| composition | magnetic order, lab-measured |
|---|---|
| AuCrS2 (R-3m, in double stripes within the Cr layers, at low temperature) | antiferromagnetic |
| LiFeO2 (I41/amd, from the magnetic susceptibility) | antiferromagnetic |
| BaMn2O3 (C2/m, powder, monoclinic low-temperature antiferromagnetic phase, monoclinic setting) | antiferromagnetic |
| PrCo2P2 (I4/mmm, of the Pr moments, of both Pr and Co moments, at 1.5 K, by neutron diffraction, on a polycrystal, for Pr) | antiferromagnetic |
| ErAs (Fm-3m, by magnetoresistance, on a film) | antiferromagnetic |
| HoZrSb (I4/mmm, canted, with an antiferromagnetic component along a, at 2 K, by neutron diffraction) | ferromagnetic |
| BaFe2Se4 (I4/m, with canted moments, at 2 K, by neutron diffraction, on a powder) | antiferromagnetic |
| YbCdCu4 (F-43m) | none |
| Mn2P (P-62m, down to 2 K, by magnetic susceptibility, on a single crystal) | antiferromagnetic |
| Fe5SiB2 (I4/mcm) | ferromagnetic |
| B2Co2Tb (I4/mmm, of the Tb moments, by magnetic measurements, at low temperature, for Tb) | antiferromagnetic |
| Tb2CoGa8 (P4/mmm, of the Tb moments, down to 1.8 K, by magnetic susceptibility, on a single crystal, for Tb) | antiferromagnetic |
| Ca3MnCoO6 (R-3c, up-up-down-down along the Co–Mn chains, by neutron diffraction) | antiferromagnetic |
| Mn3Ge (P63/mmc, hexagonal, breathing kagome, 10 K) | antiferromagnetic |
| CoMnO3 (R-3) | ferrimagnetic |
| LiMnPO4 (Pnma, olivine-type orthorhombic) | antiferromagnetic |